The band gap in K7TaAs4 amounts to 1.8 eV. TaBe12 has a band gap of 0 eV. It is a metal.